Sr(SbO3)2 is characterized by a bandgap of around 5.0 eV. What is the bandgap of SnS1.4Se0.6? It is 1.65 eV.